Bandgap
- Nb2SnO6: 2.3 eV
- BaY2NiO5: 2.3 eV
- Y3Fe5O12: 2.8 eV
- Sr2InO3CuS: 2.29 eV